Going from Tl2Sn(AsSe3)2 to RhAs2, the forbidden gap rises from 1.08 eV to 1.15 eV.